The valence and conduction bands of CuBi2O4 are separated by about 1.75 eV. BaZr0.84Fe0.16O3 possesses a bandgap of 3.0 eV. LaOCuSe is a semiconductor. Its bandgap is 2.8 eV. SrTaO2N's bandgap is 2.1 eV.